How wide is the band gap in Li0.016Ni0.984O? It's 3.85 eV. LaMgNi4 is a metallic conductor, and has no band gap. NiS is a narrow-gap material with a band gap of approximately 0.15 eV. Take the band gap of Mg2NiH4 to be 1.68 eV. La3Ni4P4O2 is metallic, so its band gap is 0 eV. NiAl is metallic, so its band gap is 0 eV. PrNi5 is a metal (Eg = 0 eV). For ZrNi2Sn, the band gap is zero. Sr2Ni0.2Zn0.8TeO6 is a wide-gap material with a band gap of around 4.05 eV. Cu2NiSnSe4 is a semiconductor. Its band gap is about 1.1 eV.